Consider Sr2CdTeO6, which has a forbidden gap of approximately 3.8 eV.

Barium metaborate (Eg = 6.2 eV) is an insulator.

Holmium sesquioxide is an insulator. Its forbidden gap is about 5.3 eV.

With a forbidden gap of around 3.1 eV, Ag2Nb4O11 is a wide-gap material.

The forbidden gap of BiYWO6 is about 2.71 eV.

ScCuCa0.05O2's forbidden gap is 3.93 eV.

Pb2BO3Br is a wide-gap material whose forbidden gap is approximately 3.33 eV.

Gadolinium oxyorthosilicate (Gd2SiO5) is an insulator. Its forbidden gap is 5.95 eV.

It takes approximately 2.8 eV to lift an electron across the forbidden gap of cadmium metatitanate (CdTiO3).

Ti0.99Sn0.01O2 is characterized by a forbidden gap of 3.32 eV.